Measured properties

compound	value (measured) [Å per unit x]
NiSi (Pnma, film, (Pnma setting, along a): Increase of the lattice constant a (Pnma setting) per unit Ge fraction x on the Si site in NiSi1-xGex; slope of the linear fit a = 5.24 + 0.19x Å from NiSi to NiGe (positive means expansion)	0.19